When CsSeCN (Pnma, powder) is measured, the highest zone-centre phonon is 2060 cm⁻¹.
Researchers measured CuS2 (Pa-3, powder) and found that its highest zone-centre phonon is 512 cm⁻¹.
When Cs2SnCl6 (Fm-3m, powder, vacancy-ordered double perovskite) is measured, the highest zone-centre phonon is 308 cm⁻¹.
Researchers measured Tl2PdCl4 (P4/mmm, powder) and found that its highest zone-centre phonon is 326 cm⁻¹.
Researchers measured BiVO4 (C2/c, monoclinic fergusonite-type (scheelite-derived), 300 K) and found that its highest zone-centre phonon is 830 cm⁻¹.
When SmNbO4 (C2/c, polycrystal) is measured, the highest zone-centre phonon is 809 cm⁻¹.
Researchers measured LiCl (Fm-3m, film) and found that its highest zone-centre phonon is 201 cm⁻¹.
When Sn0.25Pb0.75Te (Fm-3m, film, 300 K) is measured, the highest zone-centre phonon is 36 cm⁻¹.
When CuO (C2/c, powder, monoclinic (tenorite), 300 K) is measured, the highest zone-centre phonon is 625 cm⁻¹.
Researchers measured SnGeS3 (P21/c, 4.2 K) and found that its highest zone-centre phonon is 432 cm⁻¹.
When InSe (R3m, few layer, 3 layers, layered gamma, trilayer, 300 K) is measured, the highest zone-centre phonon is 228 cm⁻¹.
When C8H20Cl2N14 (P-1, 295 K) is measured, the highest zone-centre phonon is 3280 cm⁻¹.
When CoCr2O4 (Fd-3m, spinel, 10 K) is measured, the highest zone-centre phonon is 692 cm⁻¹.
When GdScO3 (Pnma) is measured, the highest zone-centre phonon is 669 cm⁻¹.
Researchers measured PbTe (Fm-3m, a transverse optical mode, at 300 K) and found that its highest zone-centre phonon is 32 cm⁻¹.
Researchers measured Ga2O3 (Pna21, film, orthorhombic kappa (epsilon), 293 K) and found that its highest zone-centre phonon is 782 cm⁻¹.
Researchers measured GaSb (F-43m, zinc blende) and found that its highest zone-centre phonon is 226 cm⁻¹.
When MoSSe (P3m1, monolayer, Janus 2H-type monolayer, 10 K) is measured, the highest zone-centre phonon is 444 cm⁻¹.
Researchers measured La3WO6Cl3 (P63/m) and found that its highest zone-centre phonon is 777 cm⁻¹.
When MoSSe (P3m1, monolayer, Janus 2H-type monolayer, 298 K) is measured, the highest zone-centre phonon is 441 cm⁻¹.
Researchers measured CuS (P63/mmc, film) and found that its highest zone-centre phonon is 475 cm⁻¹.
Researchers measured CoO (Fm-3m, distorted rocksalt, antiferromagnetic, 8 K) and found that its highest zone-centre phonon is 363 cm⁻¹.
Researchers measured KC8 (Fddd, stage-1 graphite intercalation compound, 300 K) and found that its highest zone-centre phonon is 1510 cm⁻¹.
Researchers measured ZrSiO4 (I41/a, 298 K) and found that its highest zone-centre phonon is 887 cm⁻¹.
Researchers measured Ge0.954Sn0.046 (Fd-3m, diamond-type random alloy) and found that its highest zone-centre phonon is 297 cm⁻¹.
Researchers measured Li2O2 (P63/mmc, powder) and found that its highest zone-centre phonon is 788 cm⁻¹.
When Sc (P63/mmc, the longitudinal optic mode, by inelastic neutron scattering) is measured, the highest zone-centre phonon is 230 cm⁻¹.
When Nd2O3 (P-3m1, powder) is measured, the highest zone-centre phonon is 437 cm⁻¹.
Researchers measured Dy(HO)3 (P63/m, powder) and found that its highest zone-centre phonon is 3600 cm⁻¹.
Researchers measured Ni2P2S6 (C2/m, monoclinic layered, 4 K) and found that its highest zone-centre phonon is 590 cm⁻¹.
Researchers measured Lu2S3 (R-3c) and found that its highest zone-centre phonon is 312 cm⁻¹.
When TiTa2O7 (C2/m, powder, monoclinic 3x3 shear ReO3 structure, 300 K) is measured, the highest zone-centre phonon is 1020 cm⁻¹.